With a bandgap of 4.75 eV, zinc(II) iodide (ZnI2) is a wide-gap material. The accepted value for the bandgap of rhodium triiodide (RhI3) is 1.2 eV.